ruthenium diarsenide (RuAs2)
Band gap: 0.8 eV

Si4P4Ru
Band gap: 1.9 eV

RuGa2
Band gap: 0.42 eV

NbRuB
Band gap: 0 eV

LaRuSi3
Band gap: 0 eV

Al2Ru
Band gap: 0.3 eV

TiSiRu2
Band gap: 0.24 eV

RuAsS
Band gap: 1.2 eV

URu2Al10
Band gap: 0 eV

MoRuP
Band gap: 0 eV